Laboratory data

Task: give the experimental result for C9H9CuNO2S (P-1, 120 K).
Answer: unit cell 10.0 Å³ per atom

Task: give the experimental result for C10H9BrO2 (P-1, 150 K).
Answer: unit cell 10.8 Å³ per atom